Laboratory data

## Ca(FeAs)2 (I4/mmm): Tetragonal-orthorhombic structural transition temperature, on warming, of CaFe2-xNixAs2 with x = 0.020 (1% of Fe replaced by Ni); 172 K when undoped
Experimental results
value: 146 K

## FeCO3 (R-3c): Néel temperature of FeCO3, below which the Fe spins order antiferromagnetically (uncertainty 0.3 K)
Experimental results
value: 38.3 K

## NaHO (P21/m): Temperature at ambient pressure at which orthorhombic Cmcm NaOH changes to monoclinic P21/m NaOH on heating, with a very small enthalpy of transition (only a bend in the DTA curve)
Experimental results
value: 518 K

## Ta5Si3 (I4/mcm): Temperature at which Ta5Si3 transforms, on heating, from the low-temperature Cr5B3-type phase (I4/mcm) to the high-temperature W5Si3-type phase (also I4/mcm), where their Gibbs energies are equal
Experimental results
value: 2433.5 K

## CaMnO3 (Pnma, polycrystal): Néel temperature of CaMnO3, below which the paramagnet orders as a G-type antiferromagnet with a weak ferromagnetic component, from magnetization in a 2 kOe field
Experimental results
value: 131 K

## MnNiSb (F-43m, polycrystal): Ferromagnetic Curie temperature (approximate) with 85% of the Ni in NiMnSb replaced by Cu; antiferromagnetic order coexists below about 50 K
Experimental results
value: 173 K

## LaAlO3 (R-3c, powder): Approximate temperature of the first-order structural transition from orthorhombic Pbnm (stable below) to rhombohedral R-3c (stable above) in LaAl1-xGaxO3 with Ga fraction x = 0.85, against about 430 K at x = 1 (the source's abstract gives 165 K for x = 0.85)
Experimental results
value: 180 K

## CeCoGe3 (I4mm): Néel temperature (antiferromagnetic order) at ambient pressure of CeCoGe2.25Si0.75, that is CeCoGe3 with 25% of its Ge atoms replaced by Si
Experimental results
value: 5.5 K

## Mn2Sb (P4/nmm, polycrystal): Curie temperature (ferrimagnetic to paramagnetic) of Mn2Sb with 8% of the Sb replaced by Sn
Experimental results
value: 531 K

## MnFe2Si (Fm-3m, polycrystal): Ferromagnetic Curie temperature of Fe2MnSi0.5Ga0.5, in which Ga replaces half of the Si (not Fe); it falls almost linearly with Ga content from 224 K in undoped Fe2MnSi
Experimental results
value: 112 K

## RuPbO3 (Pnma, powder): Temperature of the first-order structural (orbital-ordering, non-magnetic) transition of PbRuO3 from Pnma to low-temperature Imma under a hydrostatic pressure of 15 kbar, lowered from 90 K at ambient pressure
Experimental results
value: 65 K

## NbC (Fm-3m): Critical (consolute) temperature of the miscibility gap in rock-salt NbC-VC0.88 solid solutions (V replacing Nb): above it the two carbides mix in all proportions, and below it the solution separates into Nb-rich and V-rich cubic carbides, implying a positive mixing enthalpy
Experimental results
value: 1740 K

## Ni2GeO4 (Fd-3m, powder): Lower Néel temperature TN2, the second of two steps on cooling, into the k = (1/2,1/2,1/2) antiferromagnetic ground state of ferromagnetic (111) Ni planes stacked antiferromagnetically
Experimental results
value: 11.46 K

## MnFe2Si (Fm-3m, polycrystal): Ferromagnetic Curie temperature of undoped Fe2MnSi, the Ga-free reference of the series Fe2MnSi1-xGax (Ga on the Si site)
Experimental results
value: 224 K

## MgB2 (P6/mmm): Lowering of the superconducting transition temperature of MgB2 when 3% of the Mg is replaced by Co (positive means lower than undoped), as quoted from Shi et al. 2008
Experimental results
value: 2.8 K

## TiPt (Pm-3m): Martensite start temperature of equiatomic TiPt: on cooling, the cubic CsCl-type (B2) phase starts to transform to orthorhombic B19 (Pmma), which is the stable phase at lower temperature
Experimental results
value: 1300 K

## Cu4O3 (I41/amd, powder): Néel temperature (long-range antiferromagnetic order) of Ag2Cu2O3, which is Cu4O3 with half of its Cu (all the Cu(I) sites) replaced by Ag; the same source gives 40 K for Ag-free Cu4O3
Experimental results
value: 65 K